SmZnAsO
Band-gap energy: 1.9 eV

BAs
Band-gap energy: 1.82 eV

In3As1.989P1.011
Band-gap energy: 0.7 eV

RuAsS
Band-gap energy: 1.2 eV

SrCu2As2
Band-gap energy: 0 eV

ZrAs
Band-gap energy: 0 eV

AsP
Band-gap energy: 0.23 eV

AsPd2
Band-gap energy: 0 eV

Ba2As2Se5
Band-gap energy: 1.45 eV

FeAsSe
Band-gap energy: 0.6 eV